Si0.046Ge0.945Sn0.009 exhibits a gap of 0.7 eV.

Y4AlSiNO8 exhibits a gap of 4.56 eV.

It takes 0.18 eV to lift an electron across the gap of Al2(FeSi)3.

It takes 1.93 eV to lift an electron across the gap of SrZnSiSe4.

What is the gap of Ce3Br(SiS4)2? It is around 2.82 eV.

Ti3SiC2 has no gap: it is a metal.